Some typical values of the forbidden gap are 2.75 eV for Bi2Ga4O9 and 1.7 eV for BiI3.